Values from experiment

composition	value (measured) [K]
Cr4InCuSe8 (F-43m): Experimental Curie-Weiss temperature of CuInCr4Se8, from susceptibility up to 380 K (positive means the net Cr-Cr exchange is ferromagnetic)	135
CoS2 (Pa-3, polycrystal): Ferromagnetic Curie temperature of CoS1.9Se0.1 (5% of S replaced by Se), a first-order transition, lowered from 122 K in undoped CoS2	90
CuSiO3 (Pmma): Spin-Peierls transition temperature (dimerisation of the Cu chains into a non-magnetic singlet state) of CuSi1-xGexO3 at x = 1, the isostructural end member CuGeO3 with all Si replaced by Ge	14.1
Sr2Mn3(SbO)2 (I4/mmm, powder): Néel temperature of the Mn(1) sublattice, in the MnO2 planes of Sr2Mn3Sb2O2: antiferromagnetic order within the planes, k = (1/2 1/2 0), with moments in the plane, normal to the spins of the Mn2Sb2 layers	65